Reported measurements

[lab-measured] C21H24AsF6O6 (P-1): unit cell = 10.14 Å³ per atom
[lab-measured] Sb2O3 (Fd-3m): unit cell = a = 11.1 Å, 17.10 Å³ per atom
[lab-measured] LiPS3 (C2/m, powder): unit cell = a = 11.116 Å, b = 7.007 Å, c = 6.525 Å
[lab-measured] GaMo4Se8 (F-43m): unit cell = a = 10.16 Å